Gap
- thallium arsenic selenide (Tl3AsSe3): 1.3 eV
- SnS0.4Se1.6: 1.41 eV
- KHgSbSe3: 1.85 eV
- Ga2GeSnSe6: 1.98 eV
- CuIn3Se5: 1.21 eV
- Ba3Ta2Se9: 1.6 eV